Values from experiment

In the laboratory, LiMgAs (F-43m) shows a unit cell of a = 6.19 Å. In the laboratory, ZrCl2 (R3m, 3-layer polytype) shows a unit cell of a = 3.38 Å. In the laboratory, Er2NiAs2 (P63/mmc, powder) shows a unit cell of a = 4.083 Å, c = 13.724 Å. In the laboratory, Al3.89C2.66N0.34 (R-3m) shows a unit cell of a = 3.317 Å, c = 24.842 Å.